Measured properties

[lab-measured] BaH8C6O10S2 (P-1, 193 K): unit cell = 10.71 Å³ per atom
[lab-measured] Fe2MoP12 (Pbcn): unit cell = a = 13.725 Å, b = 5.672 Å, c = 11.092 Å, 14.39 Å³ per atom
[lab-measured] Sr2MnZn2As2O2 (I4/mmm): unit cell = c = 18.671 Å
[lab-measured] LaTlPd (P-62m): unit cell = a = 7.873 Å, c = 4.027 Å, 24.02 Å³ per atom
[lab-measured] K3NbHOF7 (C2/c): unit cell = 16.28 Å³ per atom
[lab-measured] SbRh (Pnma): unit cell = a = 5.952 Å, b = 3.876 Å, c = 6.333 Å, 18.26 Å³ per atom
[lab-measured] YAg (Pm-3m): unit cell = a = 3.619 Å, 23.70 Å³ per atom
[lab-measured] TbCuMo2O8 (Pbca): unit cell = a = 9.739 Å, b = 14.6 Å, c = 10.224 Å, 15.14 Å³ per atom
[lab-measured] U3Ni3Sn4 (I-43d, cubic Y3Au3Sb4-type): unit cell = a = 9.358 Å
[lab-measured] ThOs2 (Fd-3m): unit cell = a = 7.703 Å, 19.04 Å³ per atom
[lab-measured] Rb2OsBr6 (Fm-3m, 250 K): unit cell = a = 10.427 Å
[lab-measured] NaLaSiSe4 (P21/c, 298 K): unit cell = b = 10.922 Å
[lab-measured] TaS2 (P63/mmc): unit cell = a = 3.316 Å, c = 12.07 Å
[lab-measured] TaIr3 (Pm-3m): unit cell = a = 3.889 Å, 14.70 Å³ per atom
[lab-measured] KNa2AuO2 (Pnnm): unit cell = a = 5.472 Å, b = 10.256 Å, c = 4 Å, 18.71 Å³ per atom
[lab-measured] HoMn6Ge5Ga (P6/mmm): unit cell = a = 5.214 Å, c = 8.199 Å
[lab-measured] Rb2MnF6 (P63mc): unit cell = a = 5.855 Å, c = 9.503 Å, 15.67 Å³ per atom
[lab-measured] SrVHO2 (P4/mmm, film, 55 nm): unit cell = a = 3.92 Å, c = 3.68 Å
[lab-measured] CsLi2BS3 (Pnma): unit cell = a = 10.004 Å, b = 8 Å, c = 8.082 Å, 23.10 Å³ per atom
[lab-measured] K2B2Se7 (C2/c): unit cell = 25.83 Å³ per atom
[lab-measured] NdAl1.13Ge0.88 (I41md, 295 K): unit cell = a = 4.236 Å, c = 14.657 Å
[lab-measured] LaRu4As12 (Im-3): unit cell = a = 8.508 Å
[lab-measured] C6H7O6N13 (P-1, 150 K): unit cell = 10.45 Å³ per atom
[lab-measured] Cu3SbSe4 (I-42m, polycrystal, 98.1% dense): unit cell = a = 5.649 Å, c = 11.247 Å